Table 2. Band gap of some solids
Material	Eg (eV)
Lu0.5Tb0.5VO4	3.0
gadolinia	5.3
Sr2FeGe2S6O	2.24
NaOsO3	0.1
NH4H2PO4	6.8
DyMn2O5	1.78
sodium tantalate (NaTaO3)	4.0
Co0.6Zn0.4Fe2O4	1.32
NbAgSe2O7	3.12
BaZr0.8Sn0.2O3	4.5